With a band gap of 2.5 eV, Pb2.2Sn0.8O4 is a semiconductor. The band gap in NaAu(IO3)4 amounts to 2.6 eV. Another example is BiMn2O5, with a band gap of around 1.2 eV. Dy2O3 has a wider band gap (5.0 eV) than ZrW2O8 (4.0 eV). MgMoO4 is a wide-gap material. Its band gap is 4.97 eV. The band gap in NdVO4 (zircon) amounts to around 3.72 eV. The band gap in Zn2InGaO5 amounts to 3.23 eV. What is the band gap of Bi2O3 (α)? It is 2.85 eV. Y2Ti2O5S2 has a 1.9 eV band gap.